URu2Si2 is a metal, with no forbidden gap. The forbidden gap of LuPd2Si2 is 0 eV, as it is metallic. The forbidden gap of Sc5Si3 is 0 eV, as it is metallic. SrZnSiSe4 is a semiconductor. Its forbidden gap is about 1.93 eV. The forbidden gap of CaAl2Si2 is 0 eV, as it is metallic. The forbidden gap of LaPdSi3 is 0 eV, as it is metallic. MgSiAs2 has a 1.83 eV forbidden gap. Ag2BaSiS4 possesses a forbidden gap of 2.2 eV. What is the forbidden gap of UCu2Si2? It has none, as it is a metal. Consider Cu2ZnSn0.8Si0.2Se4, which has a forbidden gap of 1.3 eV.